Experimental results

Experiment gives Y2O3 (Ia-3, polycrystal, 99.7% dense) a longitudinal speed of sound of 6.931 km/s.
Experiments find that U (Cmcm, polycrystal) has a longitudinal speed of sound of 3.45 km/s.
Experiment gives Ti3SiC2 (P63/mmc, polycrystal) a longitudinal speed of sound of 9.185 km/s.
Experiments find that WC (P-6m2, ceramic, 98.5% dense) has a longitudinal speed of sound of 7.18 km/s.
Experiment gives LuNi0.94Co0.06Sb (F-43m, 295 K) a longitudinal speed of sound of 4.604 km/s.
Experiment gives LiCl (Fm-3m, 298 K) a longitudinal speed of sound of 5.26 km/s.
Experiments find that LiI (Fm-3m) has a longitudinal speed of sound of 2.846 km/s.
Experiments find that Ti3SiC2 (P63/mmc, polycrystal) has a longitudinal speed of sound of 9.142 km/s.
Experiments find that Al2SiO5 (Pnnm) has a longitudinal speed of sound of 9.76 km/s.
Experiment gives Fe0.91Ni0.09 (Im-3m, 300 K) a longitudinal speed of sound of 5.46 km/s.
Experiment gives Sc2O3 (Ia-3, at room temperature, by ultrasonic pulse-echo, on a polycrystal) a longitudinal speed of sound of 8.8 km/s.
Experiments find that CuInTe2 (I-42d, at room temperature, by ultrasonic pulse-echo, on a polycrystal) has a longitudinal speed of sound of 3.52 km/s.